BeGeN2 exhibits a band gap of 4.9 eV.

For TaBe12, the band gap is zero.

Be22W has a band gap of 0 eV. It is a metal.

For RuBe2, the band gap is zero.

UBe13 is a metal, with no band gap.

Be5Os has a band gap of 0 eV. It is a metal.

Be has no band gap: it is a metal.

BeO is an insulator. Its band gap is 10.6 eV.

The accepted value for the band gap of Cd0.95Be0.05Te is about 1.64 eV.

What is the band gap of ReBe22? It has none, as it is a metal.